Measured properties

composition, source, ordered moment [μB]
"Mn2Sb (P4/nmm, the larger of two Mn sites' moments, by neutron diffraction, for Mn)", experimental, 3.87
"LaCu3Cr4O12 (Im-3, powder, for Cr, 5 K)", experimental, 1.6
"Ca(MnGe)2 (I4/mmm, for Mn, 2 K)", experimental, 2.7
"CuAlCr4S8 (Imm2, powder, orthorhombic distorted breathing pyrochlore, for Cr, 2 K)", experimental, 2.2